The band gap of Ho2S3 (2.58 eV) is narrower than that of HoNbO4 (4.93 eV). The band gap of Ho(FeGe)2 is 0 eV, as it is metallic. The conduction band of Ho4O4Se3 lies 1.34 eV above its valence band.